| Crystal | Band gap (eV) |
|---|---|
| lithium zinc thiophosphate (LiZnPS₄) | 3.38 |
| Li₂HgGeSe₄ | 2.27 |
| LiPd₂Ge | 0 |
| Li₂MgSnSe₄ | 2.62 |
| Li₂CoSn₃S₈ | 1.36 |
| lithium triborate | 7.78 |
| Li0.9Zn0.1Ge1.9Ga0.1N3 | 3.72 |
| Li₂GeTeO₆ | 4.65 |
| Li₂SrSiS₄ | 3.94 |
| Li₂In₂GeSe₆ | 2.3 |